compound & method & value [A] \\
\hline
YVO4 (I41/amd): Lattice constant c of scheelite-type YVO4 (I41/a) at zero pressure; the zircon type (I41/amd) has a = 7.1224 A and c = 6.2913 A & experiment & 11.233 \\
LiNbO3 (R3c, powder): Length of the three short Fe-O bonds of Fe3+ on the Li site in oxidised LiNbO3 with 1 mol% Fe (the short Li-O bond in the undoped crystal is about 2.06 A) & experiment & 1.98 \\
SrCoO3 (Pm-3m, powder, 95 K): Lattice constant in the ferromagnetic state (Co spins parallel) at 95 K, well below the 280 K Curie temperature, where the cell is still simple cubic & experiment & 3.817 \\
CdO (Fm-3m, powder, 295 K): Nearest-neighbour Cd-O distance in CdO with 80% of the Cd replaced by Ca, at room temperature (2.347 A in pure CdO) & experiment & 2.38 \\
NaAlSi (P4/nmm, powder, 295 K): Lattice constant c under a pressure of 5.2 GPa at room temperature (absolute value; down from 7.40 Å at 0.25 GPa) & experiment & 7.12 \\
SiO2 (P3221): Lattice constant a of alpha-quartz under 4.79 GPa of hydrostatic compression; it shrinks from 4.91296 A at ambient pressure & experiment & 4.7409 \\
GeO2 (P3221, 295 K): Mean tetrahedral (Ge,Si)-O bond length in quartz-type GeO2 with 17.4% of the Ge replaced by Si, against 1.7394 Å in pure GeO2 and 1.6102 Å in SiO2 & experiment & 1.7106 \\
MoN (P63mc, powder): Shortest bond from Mo to the oxygen-bearing 6c anion site in delta-MoN with 10.8% of N replaced by O, averaged over that site's N (86%) and O (14%) & experiment & 2.1491 \\
AlHO2 (Pmn21, 295 K): Lattice constant along the octahedral chains (c in P21nm, a in standard Pmn21) at 3.42 GPa, down from 2.8278 A at ambient pressure & experiment & 2.8196 \\
GaPO4 (P3121, powder): Lattice constant c of GaPO4 in the low-cristobalite C2221 form instead of the quartz-type P3121 form; the value for the C2221 phase itself, not a difference & experiment & 6.8774 \\
GaPO4 (P3121, powder): Lattice constant c at ambient pressure of GaPO4 in the low-cristobalite C2221 form instead of the quartz-type P3121 form; the value for the C2221 phase itself, not a difference & experiment & 6.88 \\
GaSb (F-43m, film): Vegard's-law end point of GaSb1-xBix: the strain-corrected cubic lattice constant, measured for x up to 0.096, rises linearly with Bi fraction x and extrapolates to this value at x = 1 (zinc-blende GaBi, not itself measured) & experiment & 6.272 \\